Ag₂CdGeS₄
Bandgap: 2.32 eV

Sr₃Sc₂Ag₂Se₂O₅
Bandgap: 2.4 eV